ErMo6S8 has no band gap: it is a metal. The conduction band of CdIn2Se2S2 lies 1.95 eV above its valence band. ZrS2 is known to have a band gap of 1.68 eV. It takes 1.2 eV to lift an electron across the band gap of OsSbS. The band gap in Lu2SO2 amounts to 4.48 eV. The conduction band of La5Ti2AgS5O7 lies approximately 2.2 eV above its valence band.